Experimental results

SnO2 (P42/mnm, optical, 300 K) by measurement -> band gap 3.6 eV
Zn0.74Mg0.26O (P63mc, film, spectroscopic ellipsometry) by measurement -> band gap 3.55 eV
Ni0.92Li0.08O (R-3m, film, optical absorption) by measurement -> band gap 3.69 eV
HoCrO3 (Pnma, powder, orthorhombic GdFeO3-type perovskite, UV-Vis-NIR absorption, 300 K) by measurement -> band gap 3.26 eV
CuBi(WO4)2 (P1, powder, UV-visible absorption) by measurement -> band gap 1.8 eV
Cu3AsS4 (I-42m) by measurement -> band gap 1.2 eV
CuAlTe2 (I-42d) by measurement -> band gap 2.06 eV
RhTeCl (Cm, transmission EELS onset, 295 K) by measurement -> band gap 0.7 eV
MgO (Fm-3m, reflectance) by measurement -> band gap 7.77 eV
Mo0.1W0.9S2 (P63/mmc, 1 layer, scanning tunnelling spectroscopy, 300 K) by measurement -> band gap 2.36 eV
In0.535Ga0.465As (F-43m, zincblende random alloy, photoluminescence, 293 K) by measurement -> band gap 0.73 eV
AgAlS2 (I-42d, the energy of the direct band-edge exciton, at 300 K, by thermoreflectance spectroscopy, on a single crystal) by measurement -> band gap 3.19 eV
Al0.48In0.52As (F-43m, photoluminescence) by measurement -> band gap 1.42 eV
InSb0.152P0.848 (F-43m, optical absorption (Reihlen 1990 data, 10 K) by measurement -> band gap 1.05 eV
AgGa0.52In0.48Se2 (I-42d, film, optical transmission and reflection) by measurement -> band gap 1.56 eV
Cu3NbS3.4Se0.6 (P-43m, diffuse reflectance edge) by measurement -> band gap 2.44 eV
W0.995Bi0.005O3 (P21/c, nanostructure, UV-visible spectra) by measurement -> band gap 2.58 eV
ZnO (P63mc, film, wurtzite, optical transmission, 300 K) by measurement -> band gap 3.29 eV
CdP2 (P43212, 300 K) by measurement -> band gap 2.06 eV
BaCeCuS3 (Pnma, powder, orthorhombic Eu2CuS3 type, UV-vis absorption, 300 K) by measurement -> band gap 1.8 eV
GaAs0.991N0.009 (F-43m, film, photoluminescence peak at 10-300 K, 0 K) by measurement -> band gap 1.29 eV
SnS0.07Se0.93 (Pnma, diffuse reflectance) by measurement -> band gap 0.94 eV
GaAs (F-43m, zincblende, variable-angle spectroscopic ellipsometry, 300 K) by measurement -> band gap 1.41 eV
PbBiO2I (I4/mmm, powder, tetragonal, UV-Vis diffuse reflectance) by measurement -> band gap 1.92 eV